SbI3(S8)3 is a semiconductor with a bandgap of 2.52 eV. How wide is the bandgap in Bi2ClIO2? It's 1.86 eV.